Hg3S2I2's band gap is 2.25 eV.

Cs2Sn2Br3I3 exhibits a band gap of 1.56 eV.

It takes around 3.5 eV to lift an electron across the band gap of CdI2.

It takes 3.65 eV to lift an electron across the band gap of Cs2NaYI6.

For Pb0.9Cd0.1I2, the band gap is around 2.4 eV.

Take the band gap of Rb2PtI6 to be approximately 1.33 eV.